LiNO3 (R-3c, powder, at 589 nm, along c) by measurement -> refractive index 1.4